| Material | Energy gap (eV) |
|---|---|
| UPdSb | 0 |
| SbO2 | 3.26 |
| KSb | 0.9 |
| RhAsSb | 0.4 |
| PtSb | 0 |
| Mg3Sb1.1Bi0.9 | 0.24 |